RbBiGeS4's bandgap is 2.23 eV.

AgBi3S5 is a semiconductor with a bandgap of 0.6 eV.